The bandgap of SnBi2S4 (0.54 eV) is narrower than that of Cu2BaSnSe2S2 (1.63 eV).

CdSnAs2's bandgap is about 0.26 eV.

Rb2SnBr5.5I0.5 is a semiconductor whose bandgap is 2.29 eV.

USnAu is metallic, so its bandgap is 0 eV.

Sn0.97Ni0.03O2 has a 3.76 eV bandgap.

Ag2SnTe3 is a narrow-gap material whose bandgap is around 0.08 eV.

For UPt2Sn, the bandgap is zero.

For Ga2GeSnSe6, Eg = 1.98 eV.

Cs2SnGeBr6 is a semiconductor whose bandgap is 1.9 eV.